Reported measurements

Sb2S3O12 (P21/c) was studied experimentally, and its unit cell equals 12.96 Å³ per atom.